BaNb2O6 has a bandgap of 3.77 eV.

BaZrN2 is a semiconductor whose bandgap is 1.97 eV.

BaO3Os is a metallic conductor, and has no bandgap.

What is the bandgap of BaOs4Sb12? It has none, as it is a metal.

What is the bandgap of BaTiO3? It is 3.22 eV.

BaHgSnSe4 is characterized by a bandgap of 1.98 eV.

The valence and conduction bands of BaHf0.057Zr0.943S3 are separated by approximately 1.87 eV.

With a bandgap of 3.18 eV, Ba2ZnS3 is a wide-gap material.

BaPt4Ge12 is metallic, so its bandgap is 0 eV.

What is the bandgap of BaCoSO? It is 1.3 eV.